Another example is Ba₂PbO₄, with a band gap of about 1.7 eV. BaCo₂Al₉ is a metal, with no band gap. The accepted value for the band gap of Ba0.6Sr0.4TiO3 is approximately 3.1 eV. What is the band gap of BaPd₂As₂? It has none, as it is a metal. BaSrZnWO₆ possesses a band gap of 3.5 eV. It takes about 1.88 eV to lift an electron across the band gap of BaZnSnSe₄. For Ba₂GdSbO₆, the band gap is around 4.46 eV. Ba1.8H2.6I has a 3.1 eV band gap. With a band gap of 1.55 eV, Ba₂BiInS₅ is a semiconductor. BaNb₂O₆ exhibits a band gap of about 3.77 eV.